| Compound | $E_g$ (eV) |
|---|---|
| Tl₂TeI₆ | 1.47 |
| BiI | 0.14 |
| Tm(IO₃)₃ | 4.1 |
| Cs₂SnI₂Cl₂ | 2.62 |
| LaOI | 4.82 |
| NbI₅ | 1.0 |
| LaI₃ | 3.3 |
| Cs₃Cu₂I₅ | 3.8 |
| Cs₂NaYI₆ | 3.65 |
| Cs₂SnI₃Br₃ | 1.43 |